SnS1.74Se0.26
Gap: 1.92 eV

Li₂ZnSnSe₄
Gap: 2.0 eV

Pd₂SnTm
Gap: 0 eV

Na₂BaSnS₄
Gap: 3.27 eV

Cu₂BaSnSe₂S₂
Gap: 1.63 eV

CaSnN₂
Gap: 2.3 eV

SnMo₆S₈
Gap: 0 eV

CsSnCl1.5Br1.5
Gap: 2.26 eV

Cs2SnI5.28Cl0.72
Gap: 1.38 eV

K₂ZnSn₂Se₆
Gap: 1.71 eV